The forbidden gap of Nb3Tl is 0 eV, as it is metallic.

K3Li2Nb5O15 has a forbidden gap of about 3.2 eV.

Nb3Au is a metallic conductor, and has no forbidden gap.

Nb8Cu2O21 is a semiconductor. Its forbidden gap is about 1.65 eV.